Cu2BaSnSeS3 has a bandgap of around 1.8 eV. The bandgap of Ba2FeSbS5 (0.95 eV) is narrower than that of ZrSnS3 (1.16 eV). RbSnAsS5 is a semiconductor with a bandgap of about 2.07 eV. The accepted value for the bandgap of CsSbS6 is 2.25 eV. What is the bandgap of ThPS? It has none, as it is a metal. Bi2Te1.5S1.5 has a 0.2 eV bandgap. What is the bandgap of zinc disulfide? It is 2.7 eV. It takes about 2.45 eV to lift an electron across the bandgap of Cu2CdSiS4. It takes 2.88 eV to lift an electron across the bandgap of SrTb2S4.